Another example is LiVCuO4, with a band gap of about 2.15 eV. What is the band gap of lithium yttrium tetrafluoride? It is about 10.3 eV.